Table 8. Band-gap energy of some solids
Material	$E_g$ (eV)
CeIr₂B₂	0
Ce₃Pt₃Sb₄	0.08